| Crystal | Energy gap (eV) |
|---|---|
| C26H16 | 1.4 |
| SiC (α) | 3.0 |
| C16H24Cl4CuN2 | 2.53 |
| Ti3GeC2 | 0 |
| Mo2GaC | 0 |
| C24H66N6O3Bi3I17 | 1.59 |